NH4Be2BO3F2
Band gap: 8.12 eV

LaFS0.81Se0.19
Band gap: 2.53 eV